| Material | Band gap (eV) |
|---|---|
| LaZn₃P₃ | 0.4 |
| Li₂ZnGeSe₄ | 2.5 |
| ZnCd₄Te₅ | 1.64 |
| ZnGeAs₂ | 1.15 |